What is the energy gap of La₃Rh₄Sn₁₃? It has none, as it is a metal.

La₄Re₆O₁₉ is metallic, so its energy gap is 0 eV.

LaGaO₃ ($E_g$ = 4.4 eV) is a wide-gap material.

With an energy gap of around 3.87 eV, LaTa₃O₉ is a wide-gap material.